Laboratory data

According to lab measurements, ZnP4O11 (P21/c) has a unit cell of 12.82 Å³ per atom.

According to lab measurements, LuNiC2 (Cm, monoclinic CDW superstructure, Cm setting, 100 K) has a unit cell of a = 7.466 Å, b = 6.89 Å, c = 3.733 Å.

In the laboratory, MgGaInO4 (Fd-3m, powder) shows a unit cell of a = 8.566 Å.

In the laboratory, Ag4TeSO4 (P213, powder) shows a unit cell of a = 8.626 Å.

According to lab measurements, Sr2CoNbO6 (Pm-3m) has a unit cell of a = 3.942 Å.

According to lab measurements, NbSe2Br2 (P-1) has a unit cell of 26.08 Å³ per atom.

In the laboratory, KAgF3 (Pnma, powder) shows a unit cell of a = 6.27 Å, b = 8.3 Å, c = 6.186 Å.

According to lab measurements, Er2Al3Si2 (C2/m) has a unit cell of 18.46 Å³ per atom.

In the laboratory, LiCa(AlH4)3 (P63/m, powder, hexagonal, derived from CdTh(MoO4)3 type, 300 K) shows a unit cell of a = 8.92 Å, c = 5.9 Å.

In the laboratory, Sc2VB2Ir5 (P4/mbm) shows a unit cell of a = 9.29 Å, c = 3.116 Å, 13.45 Å³ per atom.

In the laboratory, LiUF5 (I41/a, 100 K) shows a unit cell of a = 14.847 Å, c = 6.517 Å, 12.83 Å³ per atom.

According to lab measurements, Al2SiO5 (P-1) has a unit cell of 9.14 Å³ per atom.

In the laboratory, PuSi2 (I41/amd) shows a unit cell of a = 3.967 Å, c = 13.72 Å, 17.99 Å³ per atom.

In the laboratory, Mg3Rh (P63cm) shows a unit cell of a = 7.905 Å, c = 8.256 Å, 18.62 Å³ per atom.

In the laboratory, HfPo (P63/mmc) shows a unit cell of a = 4.058 Å, c = 6.717 Å, 23.95 Å³ per atom.

According to lab measurements, SiO2 (P3121) has a unit cell of a = 4.921 Å, c = 5.416 Å, 12.62 Å³ per atom.

In the laboratory, NiS1.53Se0.47 (Pa-3, 292 K) shows a unit cell of a = 5.753 Å.

In the laboratory, CsTb2Ag3Te5 (Cmcm, 293 K) shows a unit cell of a = 4.542 Å, b = 16.304 Å, c = 18.502 Å, 31.14 Å³ per atom.

In the laboratory, B5H16C4NO11 (P1, 120 K) shows a unit cell of 9.50 Å³ per atom.

According to lab measurements, SrHg (Pm-3m) has a unit cell of a = 3.955 Å.

In the laboratory, Sr2NF (Fd-3m) shows a unit cell of a = 10.692 Å.

In the laboratory, DyNbO4 (C2/c) shows a unit cell of c = 5.07 Å.

In the laboratory, DyInRh (P-62m) shows a unit cell of a = 7.47 Å, c = 3.881 Å, 20.84 Å³ per atom.

In the laboratory, ThFe2Si2 (I4/mmm) shows a unit cell of a = 4.038 Å, c = 9.82 Å.

In the laboratory, CuH2Pb2I2BrO2 (I41/acd, 298 K) shows a unit cell of a = 14.558 Å, c = 16.296 Å, 21.59 Å³ per atom.

In the laboratory, YCBr (C2/m) shows a unit cell of a = 6.953 Å.

According to lab measurements, PdH18C6P2O6Cl2 (Cc, 125 K) has a unit cell of 10.82 Å³ per atom.

In the laboratory, CoFeMnGe (F-43m, powder, 300 K) shows a unit cell of a = 5.763 Å.

According to lab measurements, La4Au2O9 (Pbcn) has a unit cell of a = 12.122 Å, b = 6.32 Å, c = 12.107 Å, 15.46 Å³ per atom.

In the laboratory, NaNdH2S2O9 (P3121, 296 K) shows a unit cell of a = 6.968 Å, c = 12.856 Å, 12.01 Å³ per atom.

In the laboratory, K2ZnSi2O6 (C2221, 293 K) shows a unit cell of a = 6.298 Å, b = 9.554 Å, c = 10.45 Å, 14.29 Å³ per atom.

According to lab measurements, Mg3Fe2Si3O12 (Ia-3d) has a unit cell of a = 11.69 Å, 9.98 Å³ per atom.